For EuFe2P2, the forbidden gap is zero. The accepted value for the forbidden gap of europium orthosilicate is 2.5 eV.